Band gap
- BaCuSeF: 3.0 eV
- Cd3Se3O10: 4.39 eV